Experimental results

composition, source, value [A]
"Al2SiO5 (P-1): Lattice constant b of kyanite at 4.56 GPa hydrostatic pressure, down from 7.8479 A at ambient pressure", measured, 7.7926
"BiI (C2/m, 310 K): Lattice constant b (chain axis) of beta-Bi4I4 (C2/m, single-layer stacking) at 310 K; almost unchanged from the 4.4304 A of alpha-Bi4I4 (C2/m, double-layer stacking) at 300 K", measured, 4.4288